The band gap of Ba₃In₂Cu₂S₂O₅ is 1.77 eV.

The valence and conduction bands of NdSF are separated by 2.6 eV.

Consider Y6Si2.5S14, which has a band gap of approximately 2.4 eV.

How wide is the band gap in Tm₂S₃? It's 2.43 eV.